The band gap is 0 eV for vanadium(IV) carbide (VC), 2.62 eV for TbV2BiO8, 3.8 eV for Rb2LiVO4, 3.8 eV for lutetium vanadate (LuVO4), 1.45 eV for RbCu2VS4, 3.5 eV for lanthanum orthovanadate (LaVO4), 3.49 eV for scandium orthovanadate, 0.48 eV for V2PO5, 0 eV for V3Ni and 1.6 eV for vanadyl molybdate.